Laboratory data

compound, source, static permittivity
"YMnO3 (P63cm, along c)", measured, 20